CuTe2Cl
Band gap: 1.2 eV

Rb3Cu8Se6
Band gap: 0 eV

Ag3CuS2
Band gap: 1.05 eV

Cu6Si6O24H12
Band gap: 3.8 eV